BGGSe (BaGa2GeSe6) has a 2.22 eV band gap. The band gap in Zn0.51Ga0.49N0.49O0.51 amounts to 2.65 eV.